Band-gap energy
- barium difluoride: 10.59 eV
- BaYSi4N7: 4.9 eV
- BGGS: 3.26 eV
- Ba2Cr4GeSe10: 0.64 eV